Energy gap
- Sr2TiO4: 3.52 eV
- Ca2Os2O7: 0.24 eV
- ScV0.3P0.7O4: 3.94 eV
- KH3(SeO3)2: 4.88 eV